The accepted value for the band gap of Zn₂NBr is 3.28 eV. The valence and conduction bands of Na₂ZnSn₂S₆ are separated by 2.71 eV. ZnS0.7O0.3 is a wide-gap material with a band gap of about 3.1 eV. Consider Na₂ZnGe₂S₆, which has a band gap of 3.25 eV.